RhSeCl is a semiconductor. Its band gap is approximately 1.4 eV. What is the band gap of CsBa2GeS4Cl? It is around 3.33 eV.